Some typical values of the energy gap are 2.64 eV for EuC₄O₄, 4.9 eV for RbSc(SeO₃)₂, 2.5 eV for Fe₁₀Ti₁₀O₃₅ and 0.9 eV for NaV₂O₅.